Band-gap energy
- BaCdGeS₄: 2.58 eV
- ZnCd₃O₄: 2.8 eV
- Sr₂CdTeO₆: 3.8 eV
- Cd₄HgTe₅: 1.05 eV
- CdAg₂(PS₃)₂: 2.49 eV
- Cd₂Ta₂O₇: 3.35 eV
- Cu₃Cd₂In₃S₈: 1.43 eV
- Cd₄GeS₆: 2.52 eV
- CdSnP₂: 1.17 eV
- YbCdSn: 0 eV